Mn₃Ge has a band gap of 0 eV. It is a metal.

MnAl₆ is metallic, so its band gap is 0 eV.

E_g(Mg0.375Mn0.625GeN2) = 2.7 eV.

The band gap of Cs₂MnP₂Se₆ is about 2.19 eV.